Magnesium telluride (MgTe) is known to have a band gap of 3.5 eV. The conduction band of Li4MgGe2S7 lies around 4.12 eV above its valence band. Magnesium heptaboride (MgB7) has a band gap of 1.9 eV. Magnesium niobate exhibits a band gap of 4.2 eV. The band gap in Cu2MgSiS4 amounts to 3.2 eV. HgMg2 is a metal (E_g = 0 eV). E_g(magnesium fluoride) = 12.2 eV. The band gap of trimagnesium diarsenide is approximately 2.6 eV. Mg0.375Mn0.625GeN2 has a 2.7 eV band gap. What is the band gap of magnesium tin nitride? It is 2.3 eV.